Values from experiment

| composition | value [at% Te], experimental |
|---|---|
| ZnO (P63mc, film): Greatest Te content (approximate) taken up on the Zn site of ZnO with the film still epitaxial, though tilted. Phase separation is seen above this content | 3.4 |